Laboratory data

composition	value (measured) [A per unit Mn fraction x]
HgTe (F-43m): Slope da/dx of the cubic lattice constant of zinc-blende Hg1-xMnxTe with the fraction x of Hg replaced by Mn, from a linear fit a = 6.46 - 0.126x over the zinc-blende range (x up to about 0.35); negative means Mn shrinks the lattice	-0.126